Band gap
- NaRhO2: 1.8 eV
- NaCu2O2: 2.25 eV
- Na8Sn2(Ge2S6)2: 2.06 eV
- NaK3Sn3Se8: 2.2 eV
- Na2CuSbS3: 1.8 eV
- NaYbSe2: 1.9 eV